The energy gap of palladium monoantimonide is 0 eV, as it is metallic.

K2PdC2 has a 2.55 eV energy gap.

Pd2SnU2 has an energy gap of 0 eV. It is a metal.

PdSSe is a semiconductor with an energy gap of about 0.65 eV.

What is the energy gap of palladium disulfide (PdS2)? It is 0.7 eV.

The energy gap of Pd2Se is 0 eV, as it is metallic.